Ba2Mn2Sb2O possesses a band gap of 0.59 eV. The band gap of BaMn2Sb2 (0.41 eV) is narrower than that of Rb2MnP2Se6 (2.41 eV). Manganese monoboride (MnB) has a band gap of 0 eV. It is a metal. How wide is the band gap in Zn0.88Mn0.12Te? It's 2.32 eV. Magnesium metagermanate is an insulator with a band gap of 5.68 eV.